The accepted value for the bandgap of PbTa2V2O11 is 2.24 eV.

Consider Li3VO4, which has a bandgap of 3.87 eV.